ZrRuSi
Forbidden gap: 0 eV

BaZr0.8Sn0.2O3
Forbidden gap: 4.5 eV